| Material | Forbidden gap (eV) |
|---|---|
| Cu2.05Mn0.98Sn0.99Se4 | 1.21 |
| copper tantalum sulfide (Cu₃TaS₄) | 2.75 |